For CoGe, the band gap is zero. What is the band gap of Co? It has none, as it is a metal. YbIn5Co is a metallic conductor, and has no band gap. With a band gap of around 1.7 eV, BiCoO3 is a semiconductor.